Ca2BN2Cl possesses a band gap of approximately 3.99 eV. CaCd2P2 is a semiconductor with a band gap of about 1.58 eV. Ba2Ca(BO2)6 is an insulator whose band gap is approximately 6.97 eV. CaC6 has a band gap of 0 eV. It is a metal. The band gap in Ca2CdP2 amounts to about 1.98 eV. Eg(CaTe) = 4.1 eV. The valence and conduction bands of CaMnO3 are separated by 1.55 eV. The conduction band of Ca(ZnSb)2 lies 0.26 eV above its valence band. CaSe is characterized by a band gap of 3.85 eV. CaBi3 is a metal (Eg = 0 eV).